Consider BaPd(IO3)4, which has a band gap of about 1.97 eV. Bi4ClI3O4 is a semiconductor whose band gap is about 1.81 eV. It takes 2.3 eV to lift an electron across the band gap of thallium lead iodide. What is the band gap of RbAu(IO3)4? It is about 2.5 eV.